Reported measurements

| composition | unit cell, measured |
|---|---|
| ThTi2O6 (C2/c) | a = 10.8 Å, b = 8.57 Å, c = 5.19 Å |
| H9C3NCl (P21/c, 295 K) | 9.1 Å³ per atom |
| CeAgZnAs2 (P-3m1) | a = 4.29 Å, c = 6.94 Å |
| Mg0.5Co0.5FeBO4 (Pnma, orthorhombic warwickite, a, setting, 296 K) | a = 9.24 Å |